Measured properties

Experiments find that Bi4Te5 (P-3m1, powder) has a unit cell of a = 4.41 Å.